Measured properties

compound, source, unit cell
"GdCu (Pm-3m, polycrystal, 295 K)", measured, a = 3.52 Å
"Co2NiS4 (Fd-3m, powder)", measured, a = 9.39 Å